The bandgap in K2SrTa2O7 amounts to around 3.8 eV. It takes 4.18 eV to lift an electron across the bandgap of LiNb0.25Ta0.75O3. The accepted value for the bandgap of Ca0.95Mn0.05MoO4 is 3.76 eV. With a bandgap of approximately 5.38 eV, Sr2ScO3F is an insulator. La2NiO4 has a wider bandgap (4.0 eV) than InSbMoO6 (2.9 eV).